The band gap of GdFeO3 is around 2.21 eV.

For Gd2Sn2O7, E_g = 4.9 eV.

GdTe is a metal (E_g = 0 eV).

Another example is Gd2O3, with a band gap of around 5.3 eV.